BaHf0.45Zr0.55S3 is a semiconductor with a bandgap of about 1.88 eV.

Cd₄SiS₆ is known to have a bandgap of around 2.75 eV.

The bandgap of YMo₆S₈ is 0 eV, as it is metallic.

With a bandgap of about 2.35 eV, Rb₆Ta₄S₂₅ is a semiconductor.